What is the band gap of ScV0.1P0.9O4? It is approximately 4.24 eV. The valence and conduction bands of ScTlS2 are separated by 1.51 eV. Another example is Gd1.05Sc0.95Se3, with a band gap of around 1.2 eV. Eg(Sc2O3) = 6.0 eV. Sc3FeC4 is a metal, with no band gap. B12Sc is metallic, so its band gap is 0 eV. Consider ScBr3, which has a band gap of 3.5 eV. Cs2NaScI6's band gap is around 3.1 eV. RbSc(SeO3)2 has a 4.9 eV band gap. What is the band gap of ScCu? It has none, as it is a metal.